NaBi(WO4)2
Band gap: 3.47 eV

KBiS2 (alloy)
Band gap: 1.23 eV

Cs3Bi1.6Sb0.4Br9
Band gap: 2.52 eV

bismuth tin oxide (Bi2Sn2O7)
Band gap: 2.75 eV

LaPdBi
Band gap: 0.05 eV

calcium bismuth titanate (CaBi4Ti4O15)
Band gap: 3.36 eV